Experimental results

composition, source, Vickers hardness [GPa]
"Ti3Mo7 (Im-3m, load 98 N)", measured, 4.1
Cu2O (Pn-3m), measured, 2
"NdSe (Fm-3m, polycrystal)", measured, 3
"Hf3Ge2 (P4/mbm, polycrystal)", measured, 5.7
"Mo (Im-3m, polycrystal, load 9.8 N, 300 K)", measured, 1.78
"Hf0.048Mo0.952 (Im-3m, load 9.81 N, 300 K)", measured, 3.12
"Tl2S (R3, load 0.49 N)", measured, 0.23
"TaNb2C3 (Fm-3m, 96.8% dense, load 98 N)", measured, 15.8
MgSiO3 (Pnma), measured, 18
OsB (P-6m2), measured, 10.6
"YRh3B (Pm-3m, polycrystal, load 2.94 N)", measured, 7.7
GeTe (R3m), measured, 1.27
"Bi2Pt (Pa-3, load 0.245 N)", measured, 4.5
"BaB6 (Pm-3m, load 0.29 N)", measured, 29.4
ScRh3B0.25C0.75 (Pm-3m), measured, 6.1
"CrMnFeCoNi (Fm-3m, load 4.9 N)", measured, 1.47